CePt₂In₇ is metallic, so its band gap is 0 eV.

InPt₃ is a metallic conductor, and has no band gap.

PuPt₂In₇ has no band gap: it is a metal.

AlPtU has a band gap of 0 eV. It is a metal.

The band gap of Li₂PtO₃ is around 2.3 eV.

CeInPt₄ has a band gap of 0 eV. It is a metal.

What is the band gap of BiPt? It has none, as it is a metal.

What is the band gap of La₃Pt₄? It has none, as it is a metal.

PtTi₃ is a metal, with no band gap.

Consider K₂PtI₆, which has a band gap of approximately 1.36 eV.